CaHg is metallic, so its band gap is 0 eV. Tl2SnHgSe4 is a semiconductor. Its band gap is about 1.26 eV. HgGa2S4's band gap is approximately 2.84 eV. Hg3K is a metal, with no band gap. Consider Hg3Se2Cl2, which has a band gap of 3.2 eV. Rb2Hg6S7 has a 1.55 eV band gap. The conduction band of Hg0.316Cd0.684Se lies 1.03 eV above its valence band. Cd0.2995Hg0.7005Te exhibits a band gap of 0.23 eV. For InHg, the band gap is zero. AgHgAsS3 has a 1.9 eV band gap.